## TePb (Fm-3m, longitudinal)
Experimental results
hole mass: 0.31 m_e

## GaAs (F-43m, heavy holes)
Experimental results
hole mass: 0.4 m_e

## GaSe (P63mc, film, 1 layer, in the basal plane)
Experimental results
hole mass: 2.2 m_e

## GaSe (P63mc, film, 3 layers, in the basal plane)
Experimental results
hole mass: 1.2 m_e